In0.82Ga0.18As possesses a band gap of 0.54 eV.

For Ga3Zr, the band gap is zero.

CuAl0.5Ga0.5Se2 and MnGa2S4 have band gaps of 2.21 and 3.47 eV, respectively.

Bi2Ga4O9's band gap is 2.75 eV.

It takes approximately 0.68 eV to lift an electron across the band gap of GaAs0.2Sb0.8.

BaGa2Sb2 exhibits a band gap of 0.35 eV.

ThGa2 is metallic, so its band gap is 0 eV.

The valence and conduction bands of TlGaSe2 are separated by 1.93 eV.

For Li3GaN2, the band gap is 4.15 eV.